Consider Sr2MnGe2OS6, which has a band gap of about 3.2 eV.

SrBiClO2 exhibits a band gap of approximately 3.5 eV.

Sr0.97La0.03TiO3 possesses a band gap of around 3.12 eV.

Sr0.5Rb0.5BiO3 has a band gap of 0 eV. It is a metal.